Some typical values of the band-gap energy are 3.2 eV for Cu₂PHO₅, 0.2 eV for As0.19P0.81, 0.38 eV for ruthenium tetraphosphide, 0 eV for La₃Ni₄P₄O₂, 2.45 eV for aluminum monophosphide and 3.24 eV for Cs₂InP₂S₇.